Values from experiment

[experimental] Fe2SiO4 (Pnma, along c, 295 K): electronic permittivity = 3.55
[experimental] FeSi (P213, cubic B20): electronic permittivity = 200
[experimental] InSb (F-43m, zincblende): electronic permittivity = 15.8
[experimental] Al2O3 (R-3c, along c, at room temperature, by spectroscopic ellipsometry, on a single crystal): electronic permittivity = 3.04
[experimental] Fe2O3 (R-3c, along c): electronic permittivity = 6.7
[experimental] ThO2 (Fm-3m, 295 K): electronic permittivity = 4.7
[experimental] NdGaO3 (Pnma, along c): electronic permittivity = 4.26
[experimental] GaP (F-43m): electronic permittivity = 8.9
[experimental] Fe2SiO4 (Pnma, along b, 295 K): electronic permittivity = 3.5
[experimental] YAlO3 (Pnma, orthorhombic distorted perovskite (Pbnm), along b, 300 K): electronic permittivity = 3.625
[experimental] SbI3 (R-3, along c): electronic permittivity = 4.4
[experimental] Sm2CuO4 (I4/mmm, in the basal plane, 300 K): electronic permittivity = 6.5
[experimental] Sn0.59Pb0.41Te (Fm-3m, film, 300 K): electronic permittivity = 38
[experimental] LiGaO2 (Pna21, along b, by spectroscopic ellipsometry): electronic permittivity = 2.93
[experimental] AlN (P63mc, film, hexagonal wurtzite, 300 K): electronic permittivity = 4.84
[experimental] CaO (Fm-3m): electronic permittivity = 3.27
[experimental] CdCr2S4 (Fd-3m, polycrystal, 295 K): electronic permittivity = 7.6
[experimental] Fe0.8Cu0.2Cr2S4 (Fd-3m): electronic permittivity = 10.6
[experimental] KF (Fm-3m): electronic permittivity = 1.86
[experimental] CdF2 (Fm-3m): electronic permittivity = 2.4
[experimental] TlBr (Pm-3m, 2 K): electronic permittivity = 5.64
[experimental] PtSb2 (Pa-3, 295 K): electronic permittivity = 32.4
[experimental] PbZr0.5Ti0.5O3 (P4mm, film, perovskite): electronic permittivity = 5.64
[experimental] SiC (P63mc, 4-layer polytype, in the basal plane): electronic permittivity = 6.56
[experimental] AlAs (F-43m): electronic permittivity = 8.16
[experimental] Pb3MgNb2O9 (Pm-3m, cubic perovskite (average), B-site disordered relaxor): electronic permittivity = 5.83
[experimental] Fe2Mo3O8 (P63mc, hexagonal polar, along c, 5 K): electronic permittivity = 5.8
[experimental] Pr2MgSnO6 (P21/c, ceramic, monoclinic B-site ordered double perovskite, 300 K): electronic permittivity = 4.1
[experimental] RbBr (Fm-3m): electronic permittivity = 2.34
[experimental] YTiO3 (Pnma, along a, 25 K): electronic permittivity = 4
[experimental] FeCr2S4 (Fd-3m, cubic spinel): electronic permittivity = 11.5
[experimental] Sn (Fd-3m, film): electronic permittivity = 24